formula & method & unit cell \\
\hline
LiTiS2 (P-3m1, powder, hexagonal layered) & experiment & a = 3.459 Å, c = 6.188 Å \\
NaMgAs (P4/nmm) & experiment & a = 4.422 Å, c = 7.138 Å, 23.26 Å³ per atom \\
Co0.7Mn0.3Fe2O4 (Fd-3m) & experiment & a = 8.382 Å \\
YBa2Cu3.92Li0.08O8 (Cmmm) & experiment & c = 3.846 Å \\